Some typical values of the band-gap energy are 0.7 eV for Sm2Te3, 0 eV for SmCo9Si4, 0 eV for SmMo6S8, 1.2 eV for Sm2CuO4, 2.0 eV for Sm2Ti2S2O5, 2.2 eV for CsSmGeSe4, 2.53 eV for SmSF, 0.7 eV for SnO, 1.0 eV for Cu2ZnSnSe4 and 0 eV for TiNi2Sn.